Laboratory data

| composition | unit cell, measured |
|---|---|
| Mg2Si0.3Sn0.7 (Fm-3m, cubic antifluorite) | a = 6.63 Å |
| Mn0.6Fe0.4CoGe (P63/mmc, 295 K) | a = 4.08 Å, c = 5.208 Å |
| Zn3S2O9 (P21/m) | 12.29 Å³ per atom |
| SrSbSe2F (P4/nmm, powder) | a = 4.193 Å, c = 14.214 Å |
| K3TcC4N4O2 (P-1, 90 K) | 18.93 Å³ per atom |
| Fe7Pb7F34 (C2/m) | 14.24 Å³ per atom |
| KCe5C2Cl10 (P21/c) | 30.59 Å³ per atom |
| Ti5Fe0.45Sb2.55 (I4/mcm) | a = 10.464 Å, c = 5.284 Å |